ErNi2B2C has a band gap of 0 eV. It is a metal.

What is the band gap of uranium tetraboride (UB4)? It has none, as it is a metal.

Consider CsGeB3O7, which has a band gap of around 5.76 eV.

Manganese diboride is metallic, so its band gap is 0 eV.

Consider B12As2, which has a band gap of 3.47 eV.

The band gap of YMoB4 (0.28 eV) is narrower than that of boron monoarsenide (1.82 eV).

YB2Ru3 has no band gap: it is a metal.

For YGeAu, the band gap is zero.

The band gap of Ti3Au is 0 eV, as it is metallic.